Nickel dichloride exhibits a band gap of around 4.7 eV.

With a band gap of 1.87 eV, Cd2P3Cl is a semiconductor.